Some typical values of the band gap are 2.3 eV for CdFe₂O₄, 5.3 eV for Ho₂O₃, 3.01 eV for K0.5Bi0.5TiO3, 2.34 eV for GdBi₂ClO₄, 4.43 eV for In₂Ge₂O₇, 1.31 eV for ZnFe₄CoO₈, 2.95 eV for Pb₃Nb₄O₁₃, 4.0 eV for Sr₂Sb₂O₇, 3.8 eV for Tb₂O₃ and 2.07 eV for HoFeO₃.